compound, source, mean speed of sound [km/s]
"CuInSe2 (I-42d, polycrystal, 295 K)", lab-measured, 2.229
"MgSiO3 (Pnma, 300 K)", lab-measured, 7.272
"Fe (Im-3m, polycrystal, 300 K)", lab-measured, 3.47
IrSb3 (Im-3), lab-measured, 3.015
"FeSb3 (Im-3, film, skutterudite, 295 K)", lab-measured, 2.39
"Cu0.4Ag0.6InTe2 (I-42d, 295 K)", lab-measured, 1.837
"SnO2 (P42/mnm, polycrystal)", lab-measured, 4.184
"Zr2Ni (I4/mcm, polycrystal, 295 K)", lab-measured, 2.037
FeSi2 (Cmce), lab-measured, 5.663
CoSb3 (Im-3), lab-measured, 2.934
"Cu2Ga0.1Ge0.9Se3 (Imm2, 295 K)", lab-measured, 2.21
"ZnSb (Pbca, polycrystal, 295 K)", lab-measured, 2.462
"AgSbTe2 (Fm-3m, 97% dense)", lab-measured, 1.804
"Hf3Mn(CuS4)2 (Fd-3m, 298 K)", lab-measured, 2.466
MgSiO3 (Pbca), lab-measured, 5.376